ZrTiO4 is characterized by a band gap of 3.65 eV.

The band gap of EuZrS3 (1.09 eV) is narrower than that of Ba3Zr2S7 (1.28 eV).

Zr0.2Ti0.8S3 is characterized by a band gap of 1.19 eV.

ZrGeTe has a band gap of 0 eV. It is a metal.

How wide is the band gap in ZrS2? It's about 1.68 eV.

Zr0.25Nb0.75 is a metallic conductor, and has no band gap.

NaZrCuSe3 is a semiconductor with a band gap of around 1.0 eV.

Ti0.75Zr0.25 has a band gap of 0 eV. It is a metal.

SiZr3 has no band gap: it is a metal.